Band gap
- SrSiN2: 4.2 eV
- ytterbium dirhodium disilicide (YbRh2Si2): 0 eV